Measured properties

Experiments find that Zr2Co0.456Ni0.544 (I4/mcm, 303 to 573 K) has a linear thermal expansion coefficient of 10.7 10⁻⁶/K.
Experiment gives BaTiS3 (P63cm, in the basal plane, 255 to 325 K) a linear thermal expansion coefficient of 27.8 10⁻⁶/K.
Experiments find that MgSiO3 (Pbca, 293 K) has a linear thermal expansion coefficient of 7.83 10⁻⁶/K.
Experiments find that CuInTe2 (I-42d, 300 K) has a linear thermal expansion coefficient of 8.6 10⁻⁶/K.
Experiment gives ZrTiO4 (Pbcn, along b, 298 to 873 K) a linear thermal expansion coefficient of 10.2 10⁻⁶/K.
Experiment gives Mn2Sb0.93Bi0.07 (P4/nmm, tetragonal Cu2Sb-type, along c, 300 K) a linear thermal expansion coefficient of 20 10⁻⁶/K.
Experiment gives LaAgSb2 (P4/nmm, 300 K) a linear thermal expansion coefficient of 15 10⁻⁶/K.
Experiment gives MgSO4 (Cmcm, powder, along a, 300 K) a linear thermal expansion coefficient of 7.3 10⁻⁶/K.
Experiment gives MgCoSiO4 (Pnma, along b, 295 to 1273 K) a linear thermal expansion coefficient of 12.7 10⁻⁶/K.
Experiments find that ZnCr2O4 (Fd-3m, powder, normal spinel, 298 to 1240 K) has a linear thermal expansion coefficient of 7.67 10⁻⁶/K.
Experiments find that Au (Fm-3m, at 300 K) has a linear thermal expansion coefficient of 14.27 10⁻⁶/K.
Experiments find that IrSi (Pnma, powder, along a, 298 to 1373 K) has a linear thermal expansion coefficient of 3.2 10⁻⁶/K.
Experiment gives Lu4Hf3O12 (R-3, 295 to 1473 K) a linear thermal expansion coefficient of 7.46 10⁻⁶/K.
Experiment gives Cu2PHO5 (Pnnm, 298 to 748 K) a linear thermal expansion coefficient of 9.27 10⁻⁶/K.
Experiment gives LuPO4 (I41/amd, powder, in the basal plane, 298 to 1273 K) a linear thermal expansion coefficient of 6 10⁻⁶/K.
Experiment gives KGd0.942Pr0.058P4O12 (P21, doped, type III monoclinic, along b, 303 to 773 K) a linear thermal expansion coefficient of 12.4 10⁻⁶/K.